Experimental results

MoSeS (P3m1, film, 1 layer, photoluminescence of the neutral exciton, 0 K) was studied experimentally, and its optical gap equals 1.78 eV.

As measured, In2O3 (R-3c, powder, rhombohedral (corundum-type), from the matched diffraction card and hexagonal indexing, UV-visible absorption) is found to have an optical gap of 3.08 eV.

LiNbO3 (R3c, optical absorption) was studied experimentally, and its optical gap equals 3.85 eV.

Cu2V2O7 (C2/c, film, UV-vis absorption) was studied experimentally, and its optical gap equals 2.12 eV.